Table 6. Bandgap of some solids
Material	E_g (eV)
InPb	0
CsPbBr1.2Cl1.8	2.65
Pb₂As₂S₅	1.64
dilead molybdate	4.25
PbTb₂Te₄	0.49
Pb0.9Cd0.1I2	2.4
Pb₉Sb₈S₂₁	1.5
potassium lead chloride	4.79
Cu₂PbO₂	1.7
SnTe(PbSe)₄	0.14